E_g(boron monoarsenide (BAs)) = 1.82 eV.

For vanadium monoarsenide, the band gap is zero.

In0.821Ga0.179As exhibits a band gap of approximately 0.54 eV.

The band gap of AsRh is 0 eV, as it is metallic.